Take the energy gap of Si0.096Ge0.882Sn0.022 to be 0.74 eV.

CFe2Si2Y2 has an energy gap of 0 eV. It is a metal.

Ir4Lu5Si10 is metallic, so its energy gap is 0 eV.

Fe5Si3 has no energy gap: it is a metal.

How wide is the energy gap in Mn0.47Zn0.53SiN2? It's approximately 3.8 eV.

SiMo3 has no energy gap: it is a metal.

Cu2ZnSiS4 possesses an energy gap of 3.04 eV.

With an energy gap of 4.0 eV, BaMg3SiN4 is a wide-gap material.

LuPd2Si2 is a metal (Eg = 0 eV).

For CeRuSi3, the energy gap is zero.